Consider RbPbPSe4, which has a forbidden gap of 2.07 eV. RbCuTeS3's forbidden gap is 1.95 eV. Rb2TiCu2S4 is characterized by a forbidden gap of approximately 2.19 eV. RbVO3's forbidden gap is 3.1 eV. Another example is Rb3Na(MoO4)2, with a forbidden gap of approximately 4.84 eV. The forbidden gap in RbF amounts to 10.3 eV. The forbidden gap in RbZn2BO3Cl2 amounts to 6.26 eV. Rb2Te possesses a forbidden gap of 3.3 eV. Rb3Sb is a semiconductor whose forbidden gap is 1.0 eV. Rb2Au2I6 has a forbidden gap of 1.11 eV.